Yb₂AlSi₂ is a metal ($E_g$ = 0 eV).

YbCuAl has no bandgap: it is a metal.